Values from experiment

Task: give the experimental result for CaCrP2O7 (P-1).
Answer: unit cell 11.85 Å³ per atom

Task: give the experimental result for Ce2Si3Rh (P63/mmc).
Answer: unit cell a = 8.21 Å, c = 8.41 Å

Q: What unit cell has been measured for LuB2Os3 (P6/mmm)?
A: a = 5.455 Å, c = 3.064 Å, 13.16 Å³ per atom.

Q: What unit cell has been measured for YNi5 (P6/mmm)?
A: a = 4.867 Å, c = 3.973 Å, 13.58 Å³ per atom.

Task: give the experimental result for Ti4WC5 (Fm-3m).
Answer: unit cell a = 4.294 Å

Q: What unit cell has been measured for Ca6Cd11Pt (Pnma, 293 K)?
A: a = 18.799 Å, b = 5.986 Å, c = 15.585 Å, 24.36 Å³ per atom.

Task: give the experimental result for WP (Pnma, 120 K).
Answer: unit cell a = 5.732 Å, b = 3.249 Å, c = 6.225 Å

Q: What unit cell has been measured for In1.942Sn0.058O3 (Ia-3, doped, bixbyite)?
A: a = 10.125 Å.